It takes around 2.2 eV to lift an electron across the band gap of Li0.5Ag0.5GaSe2.

PdSSe has a 0.65 eV band gap.

Pd17Se15 is a metal, with no band gap.

Take the band gap of BaFe1.79Se3 to be approximately 0.3 eV.

With a band gap of 3.81 eV, SrSe is a wide-gap material.

Consider CuGa3Se5, which has a band gap of approximately 1.82 eV.